SrLiAl3N4
Forbidden gap: 4.7 eV

GaN
Forbidden gap: 3.4 eV

AgCNO
Forbidden gap: 4.0 eV

Li3AlN2
Forbidden gap: 4.4 eV

Sr3.00N0.92O0.060Sb1.00
Forbidden gap: 1.15 eV

NaI
Forbidden gap: 5.9 eV